Some typical values of the gap are 0.2 eV for V5O9, 3.4 eV for sodium niobate, 4.6 eV for Gd2SO2, 1.5 eV for bismuth iron chromium oxide (Bi2FeCrO6), 2.63 eV for ErV2BiO8 and 1.7 eV for YBa2Cu3O6.